LuC2
Band gap: 0 eV

Ba3Lu4O9
Band gap: 5.64 eV

Cu2Lu
Band gap: 0 eV

Cu3LuS3
Band gap: 1.5 eV

LuN
Band gap: 1.6 eV

Lu
Band gap: 0 eV